How wide is the bandgap in TaIrSn? It's 2.4 eV.

The valence and conduction bands of Tl4SnSe4 are separated by 1.5 eV.

Ba2SnS3F2 (Eg = 3.21 eV) is a wide-gap material.

InCuSnS4 has a 1.52 eV bandgap.

Tin(II) iodide (SnI2) has a 2.4 eV bandgap.

For KGaSnS4, Eg = 2.1 eV.